Forbidden gap
- Cu2GeS0.6Se2.4: 1.07 eV
- copper divanadate: 2.2 eV
- CuIn5S8: 1.3 eV
- copper aluminum diselenide (CuAlSe2): 2.67 eV